Band-gap energy
- EuIr4In2Ge4: 0.26 eV
- TaIrSn: 2.4 eV
- V3Ir: 0 eV
- Ir2Si2Th: 0 eV